| Crystal | Bandgap (eV) |
|---|---|
| SiBiTe₃ | 0.25 |
| ZnGaTe₂ | 1.2 |
| Bi1.1Sb0.9Te2S | 0.36 |
| KCu₄S₂Te | 0 |
| CuTeBr | 1.4 |
| AgTe | 0.73 |